{"formula": "PbSe (Fm-3m, powder, 1273 K): Upper bound on the equilibrium solubility of Zn on the Pb sites of rock-salt PbSe at 1273 K, as y in Pb(1-y)Zn(y)Se. The true limit lies below this amount, since a sample of nominal y = 0.02 already showed weak X-ray peaks of separate ZnSe", "source": "measured", "value [mole fraction ZnSe]": 0.02}